| Crystal | Forbidden gap (eV) |
|---|---|
| niobium tetratelluride | 0 |
| LiCu3TiTe4 | 1.34 |